Band-gap energy
- LiZnAs: 1.51 eV
- AsI₃(S₈)₃: 2.31 eV
- CrFeAs: 0 eV
- As: 0.3 eV